Table 4. Energy gap of some solids
Material	Eg (eV)
Mg3(VO4)2	3.85
vanadium trioxide (V2O3)	0.6
Pb2V2Se2O11	2.39
BiZn2VO6	2.4
Cs2LiVO4	3.7
Lu0.5Ho0.5VO4	3.68